| Crystal | Gap (eV) |
|---|---|
| Cs₂HgSe₂(H₂O)₂ | 2.4 |
| CuSbPbS1.5Se1.5 | 1.06 |
| Cu2.95SbSe4 | 0.29 |
| MgSe | 4.05 |
| TiSe₂ | 0.08 |
| Cu1.97Zn0.98Ge0.09Si0.93Se4 | 2.04 |
| In2FeS3.6Se0.4 | 1.33 |
| Cd0.45Mg0.55Se | 2.82 |
| SbSeBr | 1.84 |
| UAsSe | 0 |